Measured properties

- K2CaH2S2O9 (P21/m): unit cell (experimental) 13.2 Å³ per atom
- Cu1.142Pd0.858 (Pm-3m): unit cell (experimental) a = 2.97 Å
- NaFeO2 (R-3m, powder, alpha, layered rhombohedral, hexagonal setting, 298 K): unit cell (experimental) a = 3.03 Å, c = 16.09 Å
- CuH12Br4N2O2 (P-421m, 20 K): unit cell (experimental) a = 7.87 Å, c = 8.25 Å, 12.2 Å³ per atom
- Pr2Ir2O7 (Fd-3m, powder, pyrochlore, 295 K): unit cell (experimental) a = 10.41 Å
- CsBaAsS4 (Pnma, 220 K): unit cell (experimental) a = 11.91 Å, b = 6.92 Å, c = 10.03 Å, 29.5 Å³ per atom
- KLaSe2 (R-3m, 300 K): unit cell (experimental) a = 4.4 Å
- NaNiF3 (Pnma, powder): unit cell (experimental) a = 5.53 Å